Values from experiment

CeFeSi (P4/nmm, by L3-edge x-ray absorption, on a powder) by measurement -> lanthanide valence 3.2
EuPdGa3 (Cmcm, by Mössbauer spectroscopy) by measurement -> lanthanide valence 2